BaRh2 is a metal, with no forbidden gap.

NpRh3 is a metallic conductor, and has no forbidden gap.

Ca3B6Rh8 is a metallic conductor, and has no forbidden gap.

La2Rh3Si5 is a metal, with no forbidden gap.

The forbidden gap of TiRh3 is 0 eV, as it is metallic.

CeRh has no forbidden gap: it is a metal.

LiRh is metallic, so its forbidden gap is 0 eV.

CuRhO2's forbidden gap is 1.9 eV.

MoRh2 has a forbidden gap of 0 eV. It is a metal.

Pr2Rh3Ge5 is a metal, with no forbidden gap.